| Crystal | Gap (eV) |
|---|---|
| Ag2Mo3Te3O16 | 2.85 |
| Ce2Te3 | 1.2 |
| Sb1.97Cr0.03Te3 | 0.17 |
| LaTe | 0 |